Measured properties

Measurements on C12H6N2O2S (P21/c, 120 K) yield a unit cell of b = 21.12 Å.
Measurements on YB2 (P6/mmm) yield a unit cell of a = 3.29 Å, c = 3.83 Å, 12.0 Å³ per atom.
Measurements on CeInS2O (P4/nmm, 150 K) yield a unit cell of a = 3.98 Å, c = 12.68 Å, 20.1 Å³ per atom.
Measurements on LiMn2O4 (Fd-3m) yield a unit cell of a = 8.24 Å, 10.0 Å³ per atom.
Measurements on UGeS (P4/nmm, powder) yield a unit cell of a = 3.82 Å.
Measurements on Bi0.5Na0.5TiO3 (R3c, powder, rhombohedral perovskite, hexagonal setting, 300 K) yield a unit cell of a = 5.48 Å, c = 13.55 Å.
Measurements on CoNiSi (Pnma, powder) yield a unit cell of b = 3.72 Å.
Measurements on Co1.1Rh1.9O4 (Fd-3m, 300 K) yield a unit cell of a = 8.5 Å.